YVO3 (Pnma, film, 30 nm): Temperature (given as about 70-72 K) at which a YVO3 film about 30 nm thick passes from C-type orbital / G-type antiferromagnetic order (below) to G-type orbital / C-type antiferromagnetic order (above), from Raman modes tied to the orbital order. It is similar to the bulk crystal's, quoted as about 71 K and as 77 K on heating. The film is under tensile strain on NdGaO3(110) and capped with LaAlO3, not free-standing by measurement -> value 70 K
SrMnO3 (P63/mmc, 4-layer polytype, powder): Néel temperature (antiferromagnetic order) of 4H Sr0.5Ba0.5MnO3, in which 50% of the Sr is replaced by Ba by measurement -> value 264 K
LiCrO2 (R-3m, powder): Néel temperature of the antiferromagnetic ordering of the Cr spins, from the divergence of the Cr3+ paramagnetic resonance linewidth by measurement -> value 62 K
Sm(MnSi)2 (I4/mmm): Neel temperature (antiferromagnetic order of the Mn moments) with 20% of Si replaced by Ge, down from 432 K for SmMn2Si2 in the same study by measurement -> value 417 K